| Crystal | E_g (eV) |
|---|---|
| Hg5In2Te8 | 0.7 |
| thallium indium sulfide | 2.2 |
| CuIn2Se3.5 | 1.22 |
| Ga0.51In0.49P | 1.9 |
| CdGaInS4 | 2.58 |
| CuInS0.8Se1.2 | 1.09 |
| Ir6In32S21 | 1.48 |
| Cd3In2Te6 | 1.16 |
| NaIn0.9Fe0.1O2 | 2.8 |
| InTl | 0 |